The band gap of SbSI is 1.84 eV. The conduction band of Cs2Au2I6 lies around 1.31 eV above its valence band. Consider Ag3SI (β), which has a band gap of around 1.11 eV. The band gap in Cs2SnI5.28Cl0.72 amounts to 1.38 eV. Bi5O7I's band gap is 2.59 eV. Take the band gap of Cs2SnI0.43Cl5.57 to be 3.32 eV.